CsHf0.5W1.5O6's bandgap is 3.5 eV. CsPbBr1.5Cl1.5 is a semiconductor with a bandgap of about 2.72 eV. It takes 1.65 eV to lift an electron across the bandgap of CsSnIBr₂. Eg(CsIO₂F₂) = 4.5 eV. Cesium triiodide is a semiconductor. Its bandgap is 1.79 eV. CsCu₅Se₃ is characterized by a bandgap of 1.4 eV. The bandgap of CsHfCuS₃ is approximately 1.7 eV. Take the bandgap of cesium hexabromotellurate to be 2.2 eV. Caesium oxide (Cs₂O)'s bandgap is approximately 2.0 eV. CsPbBr2.1Cl0.9 has a 2.47 eV bandgap.